Sr₂GaO₃CuSe is known to have a bandgap of 1.86 eV.

GaS0.37Se0.63 is a semiconductor. Its bandgap is 2.24 eV.

What is the bandgap of CsGaSe₃? It is 2.17 eV.

The bandgap of AgGaGe₂Se₆ is about 2.15 eV.